For Ag₅IO₆, E_g = 1.4 eV.

The valence and conduction bands of CsMoO₃(IO₃) are separated by approximately 3.1 eV.

I (E_g = 1.3 eV) is a semiconductor.

The band gap in Te₂I amounts to 0.69 eV.

It takes approximately 6.2 eV to lift an electron across the band gap of KI.

Tl₆SeI₄ exhibits a band gap of around 1.86 eV.

It takes about 1.5 eV to lift an electron across the band gap of Ag0.65Bi0.45I2.

Zn(IO₃)₂ is a wide-gap material. Its band gap is around 3.9 eV.

ZrI₂ and Cs₃ZnI₅ have band gaps of 0.1 and 4.33 eV, respectively.